The band gap of NbRuB is 0 eV, as it is metallic. The accepted value for the band gap of NbS₂Cl₂ is 1.89 eV. NbSe₃ is a metal (E_g = 0 eV). How wide is the band gap in Cu3NbS3.2Se0.8? It's 2.43 eV.